| Material | Eg (eV) |
|---|---|
| NaInSnS4 | 2.4 |
| Pb0.8Sn0.2S | 1.22 |
| CuGaSnSe4 | 1.42 |
| Na2Ga2SnS6 | 2.29 |
| KSr4B3O9 | 3.91 |
| SrO | 5.8 |
| Bi3Sr | 0 |
| SrSiN2 | 4.2 |
| SrGe3 | 0 |
| Sr3Fe2Cl2O5 | 2.2 |